MoP is a metal (Eg = 0 eV).

For NdMo6Se8, the bandgap is zero.

MoH2Te2O8 is a wide-gap material. Its bandgap is 3.39 eV.

Mo3Tc has a bandgap of 0 eV. It is a metal.

It takes around 1.64 eV to lift an electron across the bandgap of Mo6S3Br6.

TbMo6Se8 is metallic, so its bandgap is 0 eV.